The accepted value for the band gap of Sr2CdTeO6 is about 3.8 eV. (Al0.17Ga0.83)2O3 has a 4.98 eV band gap.